Table 7. Energy gap of some solids
Material	E_g (eV)
titanium digermanide (TiGe₂)	0
Bi₆Fe₂Ti₃O₁₈	2.5
Ti₂CuS₄	0
samarium dititanate (Sm₂Ti₂O₇)	3.5
thallium monoselenide (TlSe)	0.74
thallium iodide (TlI)	2.8